Band gap
- manganese phosphorus trisulfide: 3.0 eV
- Pb₅Sb₄S₁₁: 1.32 eV
- Na₆Cd₇S₁₀: 2.62 eV
- C₁₄H₈S₂: 3.25 eV